| Material | E_g (eV) |
|---|---|
| lithium zinc nitride | 1.98 |
| ZnEuGeS4 | 2.26 |
| BaHf0.176Zr0.824S3 | 1.88 |
| ZrIr2 | 0 |
| SiZr3 | 0 |
| zirconium pentatelluride | 0.07 |
| Pd2ZrAl | 0 |
| BaZr0.5Sn0.5O3 | 4.2 |
| barium zirconate | 5.3 |
| zirconium(II) iodide | 0.1 |